Pr is metallic, so its band gap is 0 eV.

Take the band gap of Lu0.5Pr0.5VO4 to be approximately 3.21 eV.

PrRu₄As₁₂ is a metal, with no band gap.

The conduction band of PrO₂ lies 2.0 eV above its valence band.

The accepted value for the band gap of PrScO₃ is about 4.74 eV.

Pm is a metal, with no band gap.